Laboratory data

[measured] GaSb (F-43m): Largest decrease of the band gap, relative to pure GaSb, in a series of layers with up to 1.4% of the Sb atoms replaced by N (positive means the gap narrows): value = 300 meV
[measured] CdTe (F-43m): Ionisation energy of the Sb-on-Te acceptor in CdTe, i.e. its (0/-) level above the valence band maximum, from temperature-dependent Hall measurements on lightly Sb-doped single crystals: value = 103 meV
[measured] InSe (P63/mmc): Red shift of the near-band-edge photoluminescence peak of InSe on doping with a nominal 0.5 at.% Cd, from 1010 nm undoped to 1047 nm doped (positive means lower photon energy in the doped crystal): value = 44 meV
[measured] CrSb (P63/mmc): Second-neighbour Cr-Cr Heisenberg exchange constant J2 (within a Cr plane), from the measured magnon dispersion of the A-type antiferromagnet; per pair, spin S = 3/2, negative means parallel spins are favoured: value = -5.4 meV
[measured] FeSi (Pm-3m): Band gap of FeSi in the P2_13 (B20) structure rather than the CsCl type: the B20 phase's own gap, not a difference, from the low-temperature onset of infrared absorption (the gap is filled in at room temperature): value = 70 meV
[measured] CrB2 (P6/mmm, 5 K): Exchange constant times spin, J4*S, between fourth Cr neighbours in the (0001) plane (7.858 A apart), from measured magnons of the cycloidal state; H = sum of J Si.Sj, negative favours parallel spins; uncertainty 0.061 meV: value = -1.807 meV
[measured] CrAgSe2 (R3m, powder): Approximate Heisenberg exchange constant Jc between nearest Cr spins (S = 3/2) in adjacent planes, fitted to the measured spin-wave spectrum (negative is antiferromagnetic, favouring spins that alternate from plane to plane): value = -0.09 meV
[measured] P (Cmce, nanostructure, 5 layers): Work function of the gold substrate minus that of a five-layer black phosphorus sheet lying on it (positive means the sheet's is lower); 665 ± 21 meV, against 693 meV for thick flakes, so the work function rises on thinning: value = 665 meV
[measured] Cu (Fm-3m, surface, (111) face, fcc, 300 K): work function change relative to clean Cu(111), saturation at 3.0 ML Pd: value = 660 meV
[measured] GaCuSe2 (I-42d, film, 10 K): Largest redshift (lowering) of the near-band-edge luminescence at 10 K in strained CuGaSe2 epilayers on GaAs(001), relative to unstrained bulk crystals. Positive means a lower emission energy. The substrate puts the layer under in-plane biaxial tension; the amount of strain is not stated: value = 22 meV
[measured] Cr4InCuSe8 (F-43m, powder): Nearest-neighbour Cr-Cr exchange J1 in CuInCr4Se8, the weaker of the couplings on the two kinds of Cr4 tetrahedra, fitted to measured diffuse neutron scattering (H = sum over bonds of J Si.Sj; negative is ferromagnetic; uncertainty 0.2 meV): value = -1.6 meV
[measured] GaAs (F-43m): Height above the valence-band maximum of the first (0/-) level of the double acceptor attributed to the Ga-on-As antisite (positive = above the edge); the attribution is not certain, and other work assigns it to boron on As: value = 78 meV
[measured] AlGaAs2 (F-43m): Thermal activation energy of the dominant deep Si donor (depth below the conduction band, positive = inside the gap) in Si-doped AlxGa1-xAs at x of about 0.48, where it peaks against Al fraction; dilute doping: value = 160 meV
[measured] SiC (R3m, 15-layer polytype, 77 K): Ionisation energy of the Al acceptor (level above the valence band top) in 15R-SiC, shallowest of the three cubic-like sites; dilute Al, about 1e18 cm-3; uncertainty about 2 meV: value = 223 meV
[measured] YbMnSb2 (P4/nmm, 5.5 K): Nearest-neighbour in-plane Mn-Mn exchange times spin, S*J1, fitted to spin waves of the C-type antiferromagnet (H = sum of J Si.Sj, each pair once; positive is antiferromagnetic): value = 28.1 meV
[measured] InSe (R3m, 295 K): Room-temperature direct band gap of Y-doped γ-InSe, about 25 meV wider than the ~1204 meV of the undoped crystal grown the same way (1 at% Y in the raw material; the crystal's actual Y content is much lower, below EDS detection, and its site was not measured): value = 1229 meV